RhP2 (E_g = 1.0 eV) is a semiconductor. Rh2Sr is a metallic conductor, and has no band gap. Ti2Rh is metallic, so its band gap is 0 eV. The band gap of CuRh2Se4 is 0 eV, as it is metallic. RhI3 and CuRhO2 have band gaps of 1.2 and 1.9 eV, respectively. YbRh2Si2 has a band gap of 0 eV. It is a metal. Rh5Y is a metal (E_g = 0 eV). C2RhU2 has no band gap: it is a metal. Hf2Rh is a metal, with no band gap.